| Crystal | Band gap (eV) |
|---|---|
| CuGaSnSe4 | 1.42 |
| Fe2SiSe4 | 0.66 |
| Ba2Mo15Se19 | 0 |
| Ga2Se3 (sphalerite) | 1.98 |